Rb2Hg6S7 is a semiconductor with a band gap of around 1.55 eV. RbBiGeS4 has a 2.23 eV band gap. The band gap of RbNdTa2O7 is 4.54 eV. For Rb2TeI6, E_g = 1.43 eV. RbEuAsS3 exhibits a band gap of 2.0 eV. Rb7Sb3Cl16 is a wide-gap material with a band gap of about 3.27 eV.